BaZn(TeO3)Cl2 is known to have a band gap of about 4.48 eV. With a band gap of 2.12 eV, CsZnHoTe3 is a semiconductor. Consider CsCuTeS3, which has a band gap of around 2.15 eV. Cd0.95Be0.05Te is a semiconductor. Its band gap is around 1.64 eV. Cd0.9432Zn0.0568Te is a semiconductor. Its band gap is 1.55 eV. With a band gap of 0.89 eV, In2Cu0.9AgTe4 is a semiconductor.